The accepted value for the forbidden gap of Ba1.764H2.529I is approximately 3.1 eV. LuH2 is a metal (E_g = 0 eV). C10H4N4S4 is a semiconductor whose forbidden gap is around 2.61 eV. C24H56BiI9N4 has a forbidden gap of about 1.58 eV.